The conduction band of antimony triiodide lies around 2.3 eV above its valence band. The accepted value for the band gap of zinc iodate is 3.9 eV. Cs2SnI3.18Br2.82 is a semiconductor. Its band gap is 1.52 eV. TeI (α) has a band gap of 1.32 eV. What is the band gap of pentasilver orthoperiodate (Ag₅IO₆)? It is about 1.4 eV. With a band gap of around 1.32 eV, bismuth selenoiodide is a semiconductor. TlSn₂I₅ is known to have a band gap of 2.14 eV. The accepted value for the band gap of C₈H₂₂N₂OBi₂I₈ is 1.91 eV. Niobium pentaiodide is a semiconductor. Its band gap is 1.0 eV. Another example is AuTeI, with a band gap of 0.9 eV.